Bandgap
- LaErS3: 1.6 eV
- TlErP2Se6: 2.13 eV
- Er2Ti2S2O5: 1.94 eV
- ErNi0.96Sb: 0.1 eV
- EuCu2SnSe4: 1.55 eV
- EuIr2: 0 eV
- EuCu3Fe4O12: 0.12 eV
- CsEuAsS3: 2.0 eV
- EuSe: 1.8 eV
- Eu3Ag2Ge2Se8: 2.0 eV